Table 2. Forbidden gap of some solids
Material	Eg (eV)
Hf3SeS5	1.73
NaHfCuS3	1.5
hafnium nickel tin	0.49
trihafnium tetranitride	1.8
BaHf0.64Zr0.36S3	1.96
NiHf2	0